Table 9. Gap of some solids
Material	E_g (eV)
CuSe3Br	2.0
NaZrCuS3	1.4
Cu3Pd	0
CuSSe	0
Cu2ZnSn0.8Si0.2Se4	1.3
Cu2HgSnS4	0.9
Cu0.635Ga0.62Ge0.375S2	2.29
Cu2Se	1.2
CuBi(PSe3)2	1.2
CuRh2S4	0